The band gap is 1.43 eV for CaFeOS, 2.58 eV for Tl3NbS4, 1.71 eV for Y6Ge2.5S14, 2.02 eV for BaCu3InS4, 4.13 eV for Li4GeS4, 2.7 eV for NaYbS2, 2.2 eV for TlInS2, 2.17 eV for K2Cu2ThS4, 3.31 eV for Ag2SO3 and 2.08 eV for AgAsS2.